cesium tin(IV) chloride (Cs₂SnCl₆)
Band gap: 3.9 eV

cobaltous chloride
Band gap: 3.35 eV

CsPbBr₂Cl
Band gap: 2.57 eV

cesium hexachlorouranate(IV)
Band gap: 3.17 eV

CoTa₂
Band gap: 0 eV

CeCoGe₂
Band gap: 0 eV